Some typical values of the band gap are 6.5 eV for SrAl₂O₄, 3.16 eV for SrGeOSe₂, 3.94 eV for Li₂SrSiS₄, 0 eV for SrFe₄Sb₁₂, 2.66 eV for Sr₄V₂(Se₂O₇)₃, 3.06 eV for Sr₂SnS₃F₂, 3.1 eV for Li₂SrSnS₄, 0 eV for SrC₆, 2.4 eV for Sr₃Sc₂Ag₂Se₂O₅ and 0 eV for Rh₂Sr.